The valence and conduction bands of Hg3AsSe4I are separated by about 2.13 eV. It takes 0.22 eV to lift an electron across the band gap of Cd0.2945Hg0.7055Te.